B4.3C has a 2.09 eV band gap.

CoB is metallic, so its band gap is 0 eV.

Fe2B is a metallic conductor, and has no band gap.

The valence and conduction bands of CaB6 are separated by 1.0 eV.